Forbidden gap
- Cs2Sn0.25Ti0.75Br6: 1.81 eV
- Ti0.77Ge0.23O2: 3.03 eV
- Ba0.6Sr0.4TiO3: 3.1 eV
- TiB: 0 eV